Bandgap
- La2NiO4: 4.0 eV
- LaS0.813Se0.187F: 2.53 eV